Values from experiment

compound, source, value [K]
"Mn (I-43m, film): Néel temperature (antiferromagnetic order) of an evaporated α-Mn film with nominally 0.05 at.% V, down from 90 K in pure α-Mn films", experimental, 86
"LaCrO3 (Pnma, powder): Néel temperature (canted G-type antiferromagnetic order of Cr) of LaCrO3-xNx with x = 0.11 N in place of O, down from 293 K at x = 0", experimental, 285
"TiN (Fm-3m, film): Ferromagnetic Curie temperature of Ti1-xCrxN at x = 0.47 (47% of Ti replaced by Cr), the maximum over x; the films are ferromagnetic for 0.17 <= x <= 0.51", experimental, 120
"YNi4B (P6/mmm): Ferromagnetic Curie temperature of YCo4B, the end member with all the Ni of YNi4B replaced by Co (YNi4B itself is paramagnetic)", experimental, 380